| Crystal | $E_g$ (eV) |
|---|---|
| FeCr2O4 | 2.5 |
| CrTe | 0 |
| CoCr2O4 | 2.5 |
| IrCr3 | 0 |